composition	unit cell (experimental)
NbAlNi2 (Fm-3m)	a = 5.97 Å
MoO2 (P42/mnm)	a = 4.847 Å, c = 2.814 Å, 11.02 Å³ per atom